CuSSe is a metallic conductor, and has no band gap. For Pb₃Sb₈S₁₅, E_g = 1.6 eV. For La5Cu6.33O4S7, the band gap is 2.0 eV. BaGa₂SiS₆ is known to have a band gap of 3.75 eV. Tl₃AsS₄ possesses a band gap of 1.8 eV. How wide is the band gap in WS₂? It's 1.35 eV.